Ba2ThS6's gap is 2.46 eV.

Going from AgSbS2 to LiCu3TiS4, the gap rises from 1.72 eV to 2.23 eV.

$E_g$(Hg3Bi2S2Cl8) = 3.26 eV.

The gap of BaAu2S2 is approximately 2.49 eV.

HfS1.6Se0.4 is a semiconductor. Its gap is 1.73 eV.